Experiments find that MoSe2 (P63/mmc, few layer, 2 layers, 2H, 300 K) has a highest zone-centre phonon of 353 cm⁻¹.
Experiment gives SrZn2P2 (P-3m1, film) a highest zone-centre phonon of 313 cm⁻¹.
Experiments find that Zr0.988Hf0.012S2 (P-3m1, 5 K) has a highest zone-centre phonon of 325 cm⁻¹.
Experiments find that C18H12 (C2/c, polycrystal) has a highest zone-centre phonon of 3100 cm⁻¹.
Experiments find that CaMoO4 (I41/a) has a highest zone-centre phonon of 877 cm⁻¹.
Experiments find that MoF5 (C2/m, powder, 298 K) has a highest zone-centre phonon of 762 cm⁻¹.
Experiments find that LuAsO4 (I41/amd) has a highest zone-centre phonon of 905 cm⁻¹.
Experiment gives CsBr (Pm-3m) a highest zone-centre phonon of 76 cm⁻¹.